For K2Cu2GeS4, the band gap is approximately 2.3 eV.

FeGe2 is metallic, so its band gap is 0 eV.

The valence and conduction bands of Sr2MnGe2O7 are separated by around 3.5 eV.

It takes around 1.74 eV to lift an electron across the band gap of Cu2EuGeSe4.

GeS0.79Se0.21 is a semiconductor. Its band gap is around 1.49 eV.

Sr2ZnGe2OS6 exhibits a band gap of 3.3 eV.